| Compound | Eg (eV) |
|---|---|
| MgNi3C | 0 |
| MgGa2Se4 (I-4) | 2.96 |
| Mg2Cu | 0 |
| Mg2Ge0.2Si0.8 | 0.79 |
| Li2MgGeO4 | 5.47 |
| CeMg | 0 |
| LaMg6Ga6S16 | 3.0 |
| Mg0.375Mn0.625GeN2 | 2.7 |
| MgSiAs2 | 1.83 |
| SrMg3SiN4 | 3.9 |